Table 4. Band gap of some solids
Material	$E_g$ (eV)
YbCu2Si2	0
ytterbium manganite	1.35
YbPdCu4	0
ytterbium trialuminide (YbAl3)	0
ytterbium monoarsenide	0
LaYbS3	1.6
CdYb2S4	2.5
ytterbium monoselenide	1.35
YbNi4P2	0
YbIn5Co	0